Some typical values of the forbidden gap are 0 eV for Ce₂Ge₅Rh₃, 1.06 eV for GeAs₂, 2.0 eV for Tl₂Ge₂Se₅, 0 eV for LaCoGe₃, 1.65 eV for Sr1.31Pb0.69GeSe4 and 0.5 eV for ZrGeTe₄.